PrAg2In has a band gap of 0 eV. It is a metal. The band gap of UPdIn is 0 eV, as it is metallic. Y2InSbO7 is a semiconductor with a band gap of about 2.62 eV. UIn3 is a metal (Eg = 0 eV). Na0.75Cu0.25In5S8 is characterized by a band gap of 1.85 eV. CeInCu2 has a band gap of 0 eV. It is a metal. For Cu0.68Ag0.3InTe2, the band gap is about 0.9 eV. InI3 (P21/c) is characterized by a band gap of 2.71 eV. The band gap of LuIn3 is 0 eV, as it is metallic. Eg(Al0.44In0.56P) = 2.33 eV.